Nb2CS2 is a metal, with no forbidden gap. ZrNb6 is a metal, with no forbidden gap. How wide is the forbidden gap in NbS2Cl2? It's approximately 1.89 eV. NbSi2 is a metal (E_g = 0 eV). NbN has no forbidden gap: it is a metal. The forbidden gap of Sr2GaNbO6 is 3.8 eV.